Lu0.5Tm0.5VO4
Band gap: 3.66 eV

Lu₃Al₅O₁₂
Band gap: 7.0 eV

LuCo₂
Band gap: 0 eV

PrLuSe₃
Band gap: 1.56 eV